| Material | $E_g$ (eV) |
|---|---|
| NbPtGe | 0 |
| MgPtSi | 0 |
| CePt₂Sn₂ | 0 |
| SrPtGe₃ | 0 |
| Li₂PtO₃ | 2.3 |
| Cs₂PtI₆ | 1.3 |